AgYSiS4's band gap is 3.18 eV. Ba3In2Ag2Se2O5 exhibits a band gap of 1.44 eV.